CsPbBr0.9Cl2.1 possesses an energy gap of 2.72 eV. The energy gap is 2.5 eV in Pb4SCl6, against 1.4 eV in RhSeCl. What is the energy gap of rubidium germanium trichloride? It is around 3.9 eV. The energy gap in vanadium(III) oxide chloride amounts to 2.0 eV. Calcium chloride has an energy gap of 10.5 eV. Another example is RbPb2Cl5, with an energy gap of approximately 4.83 eV. How wide is the energy gap in CuTe2Cl? It's 1.2 eV. Silver chloride exhibits an energy gap of 3.2 eV. The energy gap of Cs2SnCl2.57Br3.43 is 3.51 eV.